ZrNi2Ga is a metal, with no band gap. The band gap of Ni3Si is 0 eV, as it is metallic. Ne's band gap is about 21.58 eV. Nd is a metal, with no band gap. SrNdCuS3 exhibits a band gap of around 1.94 eV. What is the band gap of NdS? It has none, as it is a metal.